Band gap
- UPd2In: 0 eV
- In0.99Ga0.01As: 0.41 eV
- Cs2InP2S7: 3.24 eV
- CsInSnS4: 2.92 eV
- La3In: 0 eV
- In2Mo6Te6: 0 eV